The band gap is 0 eV for AuZn₃, 2.8 eV for zinc nitride fluoride, 4.76 eV for Zn0.4Mg0.6WO4, 3.86 eV for Sr2Ni0.4Zn0.6TeO6, 3.05 eV for Zn0.9Ge0.9Ga0.2N2 and 2.36 eV for ZnS0.5Te0.5.